It takes approximately 2.68 eV to lift an electron across the energy gap of KCeSiS4. K2Pb3C3O9F2 is a wide-gap material whose energy gap is 4.32 eV. What is the energy gap of K2Ag2GeSe4? It is 2.0 eV. The accepted value for the energy gap of KBiS2 (alloy) is 1.23 eV.